Reported measurements

compound & method & value [% of Ga replaced by Al] \\
\hline
LaGaO3 (Pnma, powder): Lowest Al content, among samples with 5, 10 and 15% of the Ga replaced by Al, at which LaGaO3 (0.25% Eu) shows the rhombohedral R-3c phase at room temperature, where the Al-free crystal is orthorhombic Pbnm & experiment & 10 \\